Band gap
- CuCd2InSe4: 1.05 eV
- Cu0.88Ag0.1InTe2: 0.96 eV